PrAu₂Si₂ is a metal, with no bandgap. IrSi₃Th is metallic, so its bandgap is 0 eV.